For Ba2ZnS3, the bandgap is approximately 3.18 eV. Zr0.2Ti0.8S3 has a 1.19 eV bandgap. Consider Cu0.735Ga0.71Ge0.285S2, which has a bandgap of approximately 2.11 eV. CuY3GeS7 is a semiconductor. Its bandgap is about 2.12 eV. The bandgap in Cu3NbS3.4Se0.6 amounts to approximately 2.44 eV. CuGa3S5 has a bandgap of approximately 2.4 eV.